| Material | Band gap (eV) |
|---|---|
| Mo0.5Ru0.5 | 0 |
| MoB | 0 |
| ErMo6Se8 | 0 |
| Mo | 0 |
| SnMo6Se8 | 0 |
| DyMo6S8 | 0 |
| MoP | 0 |
| Ni2Mo3O8 | 1.7 |
| Mo3Tc | 0 |
| MoH2Te2O8 | 3.39 |